formula	magnetic order (measured)
NiSO4 (Cmcm)	antiferromagnetic
ErMnO3 (P63cm, hexagonal, polar trimerized, 20 K)	antiferromagnetic
Cu3H2C2O8 (P21/c, at low temperature)	antiferromagnetic
Lu2Ni12P7 (P-6, down to 2 K, by SQUID magnetometry)	none
AgCrS2 (Cm, powder, monoclinic, 1.5 K)	antiferromagnetic
CeAl3Pd2 (P6/mmm, by neutron diffraction, on an annealed polycrystal, at low temperature)	antiferromagnetic
FeSi2 (Cmce, on a bulk sample)	none
Cr2GaN (P63/mmc, a spin-density wave, at low temperature)	antiferromagnetic